Reported measurements

| formula | value [MPa/K], experimental |
|---|---|
| MgF2 (P42/mnm): Clapeyron slope dP/dT of the boundary between rutile and CaCl2-type (Pnnm) MgF2 from 300 to 700 K; positive means the transition pressure rises on heating | 8.7 |